[measured] Sb2MoO6 (P-1): unit cell = 14.0 Å³ per atom
[measured] NdCeI4 (C2/c): unit cell = b = 14.78 Å
[measured] HgI (I4/mmm, 150 K): unit cell = a = 4.9 Å, c = 11.65 Å, 34.9 Å³ per atom
[measured] ThMg2 (Fd-3m): unit cell = a = 8.57 Å, 26.2 Å³ per atom